Table 3. Gap of some solids
Material	$E_g$ (eV)
Gd3Sc2Ga3O12	6.4
BaGdCuSe3	1.96
Gd2SiO5	5.95
GdNbO4	4.93